formula, source, highest zone-centre phonon [cm⁻¹]
"Ca(FeO2)2 (Pnma, 300 K)", experimental, 654
AgInSe2 (I-42d), experimental, 219
"SrTiO3 (Pm-3m, cubic perovskite, 300 K)", experimental, 546.1
"Bi2Te3 (R-3m, rhombohedral, 300 K)", experimental, 133
"EuPd2Si2 (I4/mmm, tetragonal ThCr2Si2-type, 300 K)", experimental, 339
"C3H5N (Pnma, 150 K)", experimental, 2990
InSe (P-6m2), experimental, 226
"Li2W2O7 (P-1, powder)", experimental, 966